Table 4. Band gap of some solids
Material	$E_g$ (eV)
Cu2MnSnS4	1.59
Bi1.1Sb0.9Te2S	0.36
C10H4N4S4	2.61
RuS1.96	1.38
Zn0.05Cd0.95S	2.48
Al2S3	4.1
Cu2MgSiS4	3.2
Na2Ga2SnS6	2.29
Cu3AsS4	1.24
SnS0.3Se0.7	0.91